Reported measurements

[experimental] C12H16Cl4N2O6Pt (P-1, 173 K): unit cell = 11.4 Å³ per atom
[experimental] BiSCl0.598I0.402 (Pnma): unit cell = a = 8.25 Å, b = 4.07 Å, c = 9.93 Å